Si is a semiconductor whose band gap is 1.12 eV.

Tl₂SiS₃ (E_g = 2.6 eV) is a semiconductor.

For UAu₂Si₂, the band gap is zero.

USi₃ has no band gap: it is a metal.

MgY₆Si₂S₁₄ is a semiconductor. Its band gap is around 2.26 eV.

For ScSi, the band gap is zero.

SmPt₂Si₂ is a metallic conductor, and has no band gap.

FeSi₄P₄ has a 1.18 eV band gap.

Cu2.10Zn1.02Ge0.77Si0.20Se4 is a semiconductor. Its band gap is 1.41 eV.

E_g(LiSi₂N₃) = 6.4 eV.